ZnCd₂Se₃ and K2Mg0.5Zn2.5Se4 have band gaps of 1.99 and 3.06 eV, respectively.

BaSrZnWO₆ is known to have a band gap of 3.5 eV.

What is the band gap of Eu₂ZnGe₂S₆O? It is 2.35 eV.

The conduction band of ZnSe lies about 2.7 eV above its valence band.

CsGdZnS₃ possesses a band gap of approximately 3.7 eV.

The band gap in Li0.1Zn0.9Ge1.1Ga0.9N3 amounts to approximately 3.1 eV.

The band gap in ZnIn₂S₄ (hexagonal) amounts to 2.29 eV.

The band gap of CeMgZn₂ is 0 eV, as it is metallic.

The band gap in Zn0.9Mn0.1Ga2Se4 amounts to 2.34 eV.